Gap
- MoRuP: 0 eV
- Hg(CNO)2: 4.4 eV
- Sr3BiN: 0.89 eV
- Zn0.24Ga0.76N0.76O0.24: 2.78 eV
- Ba2N: 0 eV
- Ca5Bi2(NH)2: 0.94 eV